| Material | $E_g$ (eV) |
|---|---|
| BaIn2Se4 | 2.62 |
| Cu2GeS2.4Se0.6 | 1.57 |
| LaSe | 0 |
| TlNi2Se2 | 0 |
| Nb3Se12I | 0.2 |
| AgGaSiSe4 | 2.63 |
| CuAlGeSe4 | 2.25 |
| SnS0.3Se0.7 | 0.91 |
| Cu2I2Se6 | 1.95 |
| Pb0.83Sn0.17Se | 0.11 |